CaO is known to have a forbidden gap of 7.0 eV.

Pb2Pd(SeO3)2Cl2 and CaBi2Nb2O9 have forbidden gaps of 1.96 and 3.46 eV, respectively.

Na2Ta4O11 (E_g = 4.3 eV) is a wide-gap material.

TiO2 (rutile) has a forbidden gap of approximately 3.0 eV.

What is the forbidden gap of AgRhO2? It is 1.7 eV.